Barium nickel tungstate (Ba2NiWO6)'s forbidden gap is approximately 3.2 eV.

It takes 4.7 eV to lift an electron across the forbidden gap of BaLa2ZnO5.

The accepted value for the forbidden gap of Li2BaGeS4 is approximately 3.66 eV.

BaSn3 is a metal, with no forbidden gap.